| Crystal | Band gap (eV) |
|---|---|
| Hf5Ge3 | 0 |
| Cs4GeP4S12 | 3.1 |
| ZrGe | 0 |
| Ge(SeO3)2 | 5.27 |